Cuprous chromite exhibits a band gap of 3.2 eV.

Cu₉Al₄ has no band gap: it is a metal.

The band gap of Cu₂HgSnS₄ is 0.9 eV.

CuRh₂S₄ has no band gap: it is a metal.

Cu₂S (chalcocite) (Eg = 1.2 eV) is a semiconductor.

Copper(I) chloride (Eg = 3.4 eV) is a wide-gap material.